| Crystal | Band gap (eV) |
|---|---|
| Ag₂HgSnS₄ | 1.38 |
| PtSn₄ | 0 |
| KGaSnS₄ | 2.1 |
| Cs₂Sn₂IBr₅ | 1.71 |